Ru₂Ge₃ (high-temperature)
Band gap: 0.34 eV

RuW
Band gap: 0 eV

LaRu₄P₁₂
Band gap: 0 eV

RuS1.95
Band gap: 1.36 eV